MgB2 (P6/mmm, polycrystal): Solid solubility limit of Ag on the Mg site of MgB2 made by solid-state reaction, as x in Mg1-xAgxB2 (approximate; percent of Mg sites) | experimental | value 0.5 % of Mg sites